Reported measurements

composition & method & hole mobility [cm²/(V s)] \\
\hline
ZnSnAs2 (I-42d, 295 K) & experiment & 300 \\
CsPbBr3 (Pnma, drift, 295 K) & experiment & 49 \\
GeTe (R3m, polycrystal, 5.3e+20 carriers per cm³, Hall, 295 K) & experiment & 66.3 \\
Ga2Te2Se (F-43m, Hall, 295 K) & experiment & 15 \\
BaCu2SnS4 (P31, film, 5.3e+12 carriers per cm³, Hall, 295 K) & experiment & 3.5 \\
Ge0.99Ti0.01Te (R3m, 7.8e+20 carriers per cm³, Hall, 295 K) & experiment & 43.27 \\
CuCSN (P63mc, film, Hall, 295 K) & experiment & 0.15 \\
BaZn2Sb2 (Pnma, 3.2e+19 carriers per cm³, Hall, 295 K) & experiment & 54 \\
Se (P3221, along c, 300 K) & experiment & 28 \\
Bi(SbTe2)3 (R-3m, 1.3e+19 carriers per cm³, Hall, 295 K) & experiment & 389.6 \\
InTe (I4/mcm, 7.5e+19 carriers per cm³, along c, Hall, 300 K) & experiment & 10 \\
TmNiSb (F-43m, polycrystal, 97% dense, 1.9e+20 carriers per cm³, Hall, 300 K) & experiment & 17 \\
IrSb3 (Im-3, polycrystal, 7.1e+18 carriers per cm³, Hall, 295 K) & experiment & 1380 \\
Ga2Ru (Fddd, polycrystal, 95% dense, 1.1e+18 carriers per cm³, Hall, 300 K) & experiment & 129 \\
Bi2Te3 (R-3m, 9.1e+18 carriers per cm³, in the basal plane, Hall, 300 K) & experiment & 350 \\
GaSe (P-6m2, along c, 300 K) & experiment & 210 \\
CdSnAs2 (I-42d, 295 K) & experiment & 190 \\
Bi0.5Sb1.5Te3 (R-3m, 1.1e+19 carriers per cm³, Hall, 295 K) & experiment & 262.5 \\
Pb4SnTe5 (Fm-3m, 4.9e+19 carriers per cm³, Hall, 295 K) & experiment & 280 \\
AgGaTe2 (I-42d, 1.1e+16 carriers per cm³, Hall, 295 K) & experiment & 87 \\
Ba0.995Ca2.985Na0.02Mg8Bi7.92 (P-3m1, 2.5e+19 carriers per cm³, Hall, 295 K) & experiment & 169 \\
Si (Fd-3m, drift, 295 K) & experiment & 480 \\
BaCuSeF (P4/nmm, film, 1e+18 carriers per cm³, 295 K) & experiment & 1.5 \\
Cu4O3 (I41/amd, film, Hall, 295 K) & experiment & 0.25 \\
Ge0.984Cr0.016Te (R3m, 2.4e+20 carriers per cm³, Hall, 295 K) & experiment & 8 \\
CdS (P63mc, in the basal plane, drift, 295 K) & experiment & 15 \\
SnBi4Te7 (P-3m1, polycrystal, 97% dense, 1.6e+20 carriers per cm³, Hall, 295 K) & experiment & 13 \\
Se (P3121, along c, 300 K) & experiment & 28 \\
Mg2Sn (Fm-3m, 295 K) & experiment & 300 \\
Al2Fe2.9Mn0.1Si3 (P-1, 98.8% dense, 1.3e+20 carriers per cm³, Hall, 295 K) & experiment & 51 \\
InZn0.006Se (R3m, 7.9e+13 carriers per cm³, in the basal plane, Hall, 295 K) & experiment & 43 \\
BaCu2GeSe4 (P31, film, 2.8e+15 carriers per cm³, Hall, 295 K) & experiment & 0.6 \\